Experimental results

| compound | unit cell, experimental |
|---|---|
| Cr2Si2Te6 (R-3, powder, trigonal layered van der Waals, hexagonal setting, 300 K) | a = 6.761 Å, c = 20.665 Å |
| YbCoB5O10 (P21/c) | 8.96 Å³ per atom |
| Sr2CoSi2O7 (P-421m, 295 K) | a = 8.03 Å, c = 5.16 Å |
| InVO4 (C2/m, powder) | a = 10.271 Å, b = 9.403 Å, c = 7.038 Å |
| NdHO (P4/nmm, powder) | a = 7.848 Å, c = 5.56 Å |
| TiRh3 (Pm-3m) | a = 3.822 Å, 13.96 Å³ per atom |
| C12H8S (P21/c, 293 K) | 10.14 Å³ per atom |
| LaFeAsO (P4/nmm, tetragonal ZrCuSiAs-type, 300 K) | a = 4.037 Å, c = 8.722 Å |